Reported measurements

- Na2C3O4N8H6 (P-1, 153 K): unit cell (measured) 10.77 Å³ per atom
- ZrTl4S4 (P-1, 296 K): unit cell (measured) 26.31 Å³ per atom
- S (Fddd, powder, orthorhombic alpha, 10 K): unit cell (measured) a = 10.352 Å, b = 12.682 Å, c = 24.394 Å
- HfNiSn (F-43m, powder): unit cell (measured) a = 6.091 Å
- LiLa2SbO6 (P21/c, powder): unit cell (measured) a = 5.62 Å, b = 5.724 Å
- Ni0.76Mo0.24 (Fm-3m): unit cell (measured) a = 3.626 Å
- Na2Re3S6 (C2/c): unit cell (measured) 19.76 Å³ per atom
- SiO2 (P42/mnm): unit cell (measured) a = 4.184 Å, c = 2.668 Å, 7.79 Å³ per atom